[experimental] Fe0.21Ni0.79 (Fm-3m): elastic constant C44 = 138 GPa
[experimental] NaCl (Fm-3m, 300 K): elastic constant C44 = 12.66 GPa
[experimental] K (Im-3m): elastic constant C44 = 1.9 GPa
[experimental] MnO (Fm-3m): elastic constant C44 = 79 GPa
[experimental] Co (P63/mmc, 300 K): elastic constant C44 = 75.5 GPa
[experimental] Fe81.23Ga18.6C0.17 (Im-3m): elastic constant C44 = 124.7 GPa
[experimental] CaMg(CO3)2 (R-3): elastic constant C44 = 39.1 GPa
[experimental] Ti (P63/mmc): elastic constant C44 = 46.5 GPa
[experimental] YNi2B2C (I4/mmm, 77 K): elastic constant C44 = 64.3 GPa
[experimental] Si3N4 (P63/m): elastic constant C44 = 108 GPa
[experimental] Pt1.06Rh0.94 (Fm-3m): elastic constant C44 = 136.8 GPa
[experimental] V3Si (Pm-3n, 4.2 K): elastic constant C44 = 76.6 GPa
[experimental] FeTi (Pm-3m, B2 (CsCl type)): elastic constant C44 = 74.9 GPa
[experimental] Nb (Im-3m, 77 K): elastic constant C44 = 29.4 GPa
[experimental] RbBr (Fm-3m, 4.2 K): elastic constant C44 = 4.085 GPa
[experimental] Au (Fm-3m, 300 K): elastic constant C44 = 42.4 GPa
[experimental] ZnF2 (P42/mnm): elastic constant C44 = 39.5 GPa
[experimental] ZnWO4 (P2/c): elastic constant C44 = 69.65 GPa
[experimental] InP (F-43m): elastic constant C44 = 45.6 GPa
[experimental] Fe0.63Ni0.37 (Fm-3m, 4 K): elastic constant C44 = 99.2 GPa
[experimental] In4Se3 (Pnnm): elastic constant C44 = 26.6 GPa
[experimental] YbPO4 (I41/amd): elastic constant C44 = 87 GPa
[experimental] Fe84.59Ga15.4N0.01 (Im-3m): elastic constant C44 = 121.7 GPa
[experimental] AgI (P63mc, 295 K): elastic constant C44 = 3.73 GPa